PbVO3Cl
Bandgap: 2.25 eV

holmium vanadate
Bandgap: 3.79 eV

neodymium monoxide (NdO)
Bandgap: 0 eV

Sr2ZnTeO6
Bandgap: 4.14 eV

CuNbO3 (monoclinic)
Bandgap: 2.0 eV

In2O3(ZnO)3
Bandgap: 2.6 eV